Values from experiment

Mn3Ge (P63/mmc): Magnetic entropy gained per mole of formula units on warming from the 120° antiferromagnetic state through the Néel transition (365 K) to the paramagnet, from the specific-heat anomaly between 300 and 400 K by measurement -> value 2.1 J/(mol K)
YVO3 (Pnma, 200 K): Entropy of the second-order orbital-ordering transition near 200 K, per mole of YVO3, from the excess heat capacity integrated over 130 to 250 K; positive means entropy gained on warming from the monoclinic P21/c (P21/a) phase to the orbitally disordered Pnma phase by measurement -> value 2.44 J/(mol K)